HoMn2 (P63/mmc, from the bulk magnetisation) | lab-measured | Curie temperature 26 K
Fe3Ge (Pm-3m, by magnetisation and Mössbauer measurements) | lab-measured | Curie temperature 740 K
SmRh6Ge4 (P-6m2, from the magnetic susceptibility, on a single crystal) | lab-measured | Curie temperature 1.6 K
KCr4O8 (I4/m) | lab-measured | Curie temperature 180 K
Al2NiTm (Cmcm, of the Tm moments, by magnetic measurements, on a polycrystal, for Tm) | lab-measured | Curie temperature 4 K
CeGeAu (P63mc) | lab-measured | Curie temperature 10 K
Ba2MnReO6 (Fm-3m) | lab-measured | Curie temperature 110 K
Y3Fe5O12 (Ia-3d, on a single crystal) | lab-measured | Curie temperature 559 K
Pr5Si3 (I4/mcm, by magnetisation and heat capacity, on a single crystal) | lab-measured | Curie temperature 43 K
GdPtMg (P-62m) | lab-measured | Curie temperature 98 K
PrFe4As12 (Im-3, by magnetisation and heat capacity, on single crystals) | lab-measured | Curie temperature 18 K
Y6Fe23 (Fm-3m) | lab-measured | Curie temperature 485 K